Table 7. Bandgap of some solids
Material	$E_g$ (eV)
Y5Si3	0
LaSi	0
Mo5Si3	0
Ba0.928Ca0.072Si2	1.17
Fe2SiSe4	0.66
ZrRhSi	0